LaGaS₂O has a 3.0 eV band gap. LaBe₁₃ is a metal (E_g = 0 eV). Ir₂La is a metal (E_g = 0 eV). For La₃Ni₄Si₄, the band gap is zero. LaCo₉Si₄ has no band gap: it is a metal. How wide is the band gap in LaCd₃P₃? It's about 0.73 eV.